Band gap
- Dy4Ti(SeO)4: 0.31 eV
- Pb2V2Se2O11: 2.39 eV
- Cu3NbS3.2Se0.8: 2.43 eV
- Ba2Mo15Se19: 0 eV